Band gap
- Os: 0 eV
- OsAsS: 1.3 eV